Band gap
- Li2PbSiS4: 2.51 eV
- Ba2Hf0.96Zr1.04S6: 1.92 eV
- ZnCe6Si2S14: 1.8 eV
- K2ZnS2: 3.9 eV